The band gap is 0 eV for NbN, 0 eV for Ti75Nb25, 3.87 eV for LiNb0.94Ta0.06O3, 3.71 eV for LiNb3O8, 2.3 eV for Nb2Sn2O7, 0 eV for Nb5Ga3, 1.89 eV for NbS2Cl2, 1.9 eV for CuNb2O6, 0 eV for NbS2 and 0.37 eV for Nb3Br8.